Consider Gd4GaSbS9, which has a band gap of approximately 2.41 eV. The valence and conduction bands of Sm4GaSbS9 are separated by around 2.23 eV. RuSb2Te (E_g = 1.2 eV) is a semiconductor. It takes 4.05 eV to lift an electron across the band gap of Mg(SbO3)2.